Table 5. Band gap of some solids
Material	Eg (eV)
Sm₄GaSbS₉	2.23
BaSbPt	0